By experiment, one obtains for Na4CaP6O18 (C2/c, 293 K) a unit cell of 12.81 Å³ per atom. By experiment, one obtains for K3VO4 (I-42m) a unit cell of a = 5.93 Å, c = 8.11 Å, 17.82 Å³ per atom. Measurements on YbPtAl (Pnma) yield a unit cell of a = 6.769 Å, b = 4.348 Å, c = 7.69 Å. By experiment, one obtains for CaV2O8 (P-1) a unit cell of 14.73 Å³ per atom. Measurements on Cu2ZnSnS4 (I-4, film) yield a unit cell of a = 5.427 Å. Measurements on CuSiH2O4 (R-3) yield a unit cell of a = 14.597 Å, c = 7.796 Å, 9.99 Å³ per atom. Measurements on Cr1.45Ga0.55O3 (R-3c, corundum (rhombohedral), hexagonal setting, 300 K) yield a unit cell of a = 4.955 Å, c = 13.572 Å. By experiment, one obtains for GdFe6Ga6 (Immm, polycrystal) a unit cell of a = 8.667 Å, b = 8.598 Å, c = 5.066 Å.